Some typical values of the band gap are 2.41 eV for Li2PbGeS4, 3.87 eV for LiNb0.94Ta0.06O3, 3.38 eV for lithium zinc thiophosphate (LiZnPS4) and 1.82 eV for LiAlB14.